Q: What unit cell has been measured for ZnP2 (P41212, tetragonal alpha-ZnP2)?
A: a = 5.059 Å, c = 18.506 Å.